V2GeC is a metallic conductor, and has no energy gap. The energy gap in Cu2ZnSn0.5Ge0.5S4 amounts to approximately 1.94 eV.